formula	Debye temperature (experimental) [K]
Zr2Ni (I4/mcm, elastic, 4.2 K)	198
Nb0.58Mo0.42 (Im-3m, calorimetric)	340
Hf3Ni(CuS4)2 (Fd-3m, elastic)	240.2
LaRuSi3 (I4mm, polycrystal, calorimetric)	439
Nb2AlC (P63/mmc, polycrystal, calorimetric)	540
FeSi (P213, elastic)	690
LaIrSi3 (I4mm, ceramic, BaNiSn3-type tetragonal, calorimetric)	385
Al6Re (Cmcm, calorimetric)	400
La3Ru8B6 (Fmmm, ceramic, Ca3Rh8B6-type orthorhombic, calorimetric)	307
RuO2 (P42/mnm, calorimetric)	544
LuAgCu4 (F-43m, calorimetric)	257
NbNi2Ga (Fm-3m, calorimetric)	240